PbSbO₂I has a bandgap of 2.48 eV. Take the bandgap of PbTe to be around 0.31 eV. Pb₃Sb₈S₁₅ is a semiconductor with a bandgap of around 1.6 eV. PbCO₃ has a 4.4 eV bandgap.